Reported measurements

composition	value (lab-measured) [GPa]
YLiF4 (I41/a, powder, scheelite): scheelite to M-fergusonite (C2/c)	11
YbFe2Zn20 (Fd-3m, cubic RT2Zn20 family): nonmagnetic heavy-fermion state to magnetically ordered (probably ferromagnetic) state, low temperature	18.2
RuO2 (P42/mnm, 295 K): Critical pressure at room temperature of the second-order transition of RuO2 from rutile to the orthorhombic CaCl2-type structure under quasi-hydrostatic compression in neon, from a power-law fit to the measured octahedral tilt angle	12.8
CuWO4 (P-1, powder, 295 K): Zero-pressure bulk modulus B0 describing the fall of the cell volume of triclinic CuWO4 under quasi-hydrostatic pressure in argon (second-order Birch-Murnaghan fit, B0' fixed at 4, V0 = 132.8 A^3)	139
Ba(MnBi)2 (I4/mmm, powder, 295 K): Pressure at which K-doped BaMn2Bi2 (Ba0.61K0.39Mn2Bi2, 39% of Ba replaced by K) transforms on compression at room temperature from the tetragonal I4/mmm phase to an orthorhombic Fmmm phase	19.8
ScCuO2 (R-3m, film): Pressure, on compression, at which delafossite CuScO2 becomes unstable and an unidentified high-pressure phase first appears (reversible, about 4 GPa hysteresis; the two phases coexist up to 18 GPa)	13
MgF2 (P42/mnm): Pressure at which rutile-type MgF2 changes to the CaCl2-type (Pnnm) phase on compression, by X-ray diffraction	9.1
SiO2 (P3221): Isothermal zero-pressure bulk modulus of SiO2 in the alpha-cristobalite (P41212) structure instead of quartz (P3221); the value itself, not a difference, uncertainty 0.7 GPa, fitted with pressure derivative 9(2)	11.5
Ba2N (R-3m, powder, 295 K): Pressure at which layered anti-CdCl2-type Ba2N (R-3m) transforms to the layered anti-CdI2 type (P-3m1) on compression at room temperature	2
Bi2Se3 (R-3m, rhombohedral alpha to monoclinic beta): alpha (R-3m) to beta (C2/m)	10
Ti (P63/mmc, 300 K): Elastic constant C33 of Ti after the change from hcp to the omega phase (P6/mmm), near 300 K; the omega phase's own value, not a difference (hcp Ti: 180.7 GPa)	228.4
SiO2 (P3121, 873 K): Elastic constant C44 of quartz after heating changes it from the trigonal low form (P3121/P3221) to the hexagonal high form (beta, P6222/P6422), at 600 °C. An absolute value, not a difference; down from a mean measured 57.7 GPa for low quartz at room temperature	35.7
AgInTe2 (I-42d, powder, chalcopyrite to high-pressure phase): onset of chalcopyrite to non-cubic high-pressure phase on compression, from jump in 115In quadrupole interaction	3
Ca (Fm-3m, powder): Pressure at which fcc Ca (Ca-I) transforms to bcc Ca (Ca-II) on compression at room temperature	19.8
PbSe (Fm-3m, 295 K): Onset pressure of the transition of PbSe from rock salt (B1) to the orthorhombic intermediate phase on increasing pressure at room temperature	4.8
Si (Ia-3): Pressure at which rhombohedral R8 Si0.8Ge0.2 (20 at.% Ge on Si sites) partly transforms to the BC8 phase on decompression; an observed transition pressure, not an equilibrium one, with R8 and BC8 still coexisting at ambient pressure	2.2
SnO2 (P42/mnm): Pressure at which rutile SnO2 undergoes the second-order transition to the orthorhombic CaCl2-type phase on compression	11.8
Pd (Fm-3m, powder, 300 K): Pressure up to which Pd stays face-centred cubic at room temperature, with no phase transition seen (highest pressure reached, so a lower bound on fcc stability)	80
CH6BF4N3 (R3m): Hydrostatic pressure at which guanidinium tetrafluoroborate undergoes a first-order transition from R3m to R3 on compression (the ions rotate about their three-fold axes by about 7 degrees)	0.7
CeRh2Si2 (I4/mmm, tetragonal): antiferromagnetic to paramagnetic ground state	1.1
InCuS2 (I-42d): Pressure at which chalcopyrite CuInS2 transforms irreversibly to a cubic NaCl-type phase on compression	9.5
Co (P63/mmc): Pressure above which the Raman frequency of the E2g transverse optical phonon of hcp Co departs from a linear dependence on density, in static compression to 120 GPa	60
CaFe2As2 (Fmmm, orthorhombic to collapsed tetragonal): transition to collapsed tetragonal phase at low temperature	0.35
VN (Fm-3m): Zero-pressure bulk modulus B0 = -V dP/dV from the measured fall of cell volume under quasi-hydrostatic compression to 29 GPa (fitted together with B0' = 3.6)	300
CsPb2Cl5 (I4/mcm): Hydrostatic pressure up to which a single crystal keeps its I4/mcm structure with no phase transition at room temperature (a lower bound: the highest pressure studied)	4.2
AlH3 (R-3c, powder, 295 K): Zero-pressure bulk modulus K0 = -V dP/dV (positive: volume shrinks under pressure), from a third-order Birch-Murnaghan fit (K0' = 3.6) to the room-temperature volume of alpha-AlH3 up to about 50 GPa; uncertainty 0.4 GPa	45.3
MgSe (Fm-3m): Pressure at which rocksalt MgSe begins its continuous transformation to the FeSi (B28) structure on compression (uncertainty 8 GPa)	99
Ti (P63/mmc, 1273 K): Bulk modulus of Ti after the change from hcp to bcc (beta), at 1000 C; the bcc phase's own value, not a difference (hcp Ti has 96.4 GPa at 870 C)	87.7
Ag3Co(CN)6 (P-31m, powder, trigonal, 300 K): trigonal to monoclinic	0.19
EuO (Fm-3m, powder, NaCl (B1) to CsCl (B2)): onset of first-order B1 to B2 structural transition on compression; phases coexist up to 59 GPa	44
Cd3As2 (I41/acd, tetragonal to monoclinic): tetragonal to monoclinic transition, pressure at which the XRD pattern is changed	2.92
InP (F-43m, film, 100 nm): Young's modulus along [110] of In0.415Ga0.585P, that is InP with 58.5% of the In replaced by Ga. It is the directional modulus itself, not a change from InP and not the isotropic average; uncertainty 7 GPa	108